Q: What formation enthalpy has been measured for CsClO3 (R3m, at 298 K)?
A: -412 kJ/mol.

Task: give the experimental result for WO2 (P21/c).
Answer: formation enthalpy -589.9 kJ/mol

Task: give the experimental result for Cd3As2 (I41/acd).
Answer: formation enthalpy -56.01 kJ/mol

Q: What formation enthalpy has been measured for Rb2UO4 (I4/mmm, 298.15 K)?
A: -1923 kJ/mol.

Q: What formation enthalpy has been measured for NaSb (P21/c, 298 K)?
A: -64 kJ/mol.

Q: What formation enthalpy has been measured for Na3AlH6 (P21/c)?
A: -238 kJ/mol.

Task: give the experimental result for RbH (Fm-3m, powder).
Answer: formation enthalpy -52.3 kJ/mol

Task: give the experimental result for NaS2 (I-42d, powder, 298.15 K).
Answer: formation enthalpy -210 kJ/mol